The accepted value for the band gap of K₂Sn₂S₈ is approximately 2.16 eV.

What is the band gap of HgSn? It has none, as it is a metal.

SnS0.1Se0.9 exhibits a band gap of 0.86 eV.

ZrSnS₃ is a semiconductor whose band gap is around 1.16 eV.

The band gap of SnI₂(O₃F)₂ is around 4.08 eV.

The conduction band of Sn₂P₂Se₆ lies approximately 1.73 eV above its valence band.

With a band gap of 1.21 eV, Cu2.05Mn0.98Sn0.99Se4 is a semiconductor.

For SmZnAsO, the band gap is 1.9 eV.

Sm is a metal, with no band gap.

It takes 1.5 eV to lift an electron across the band gap of Sm₂Mn₃Sb₄S₁₂.